Bandgap
- Pb2VO2(SeO3)2Cl: 2.41 eV
- CaCl2: 10.5 eV
- KPb2Cl5: 4.79 eV
- CsSnCl3: 2.8 eV
- C18H10Cl2O2S2: 2.08 eV
- Ba1.724H2.447Cl: 3.1 eV